The valence and conduction bands of YMoB4 are separated by approximately 0.28 eV. Pb0.4Ca0.3Sr0.3MoO4 (Eg = 3.4 eV) is a wide-gap material.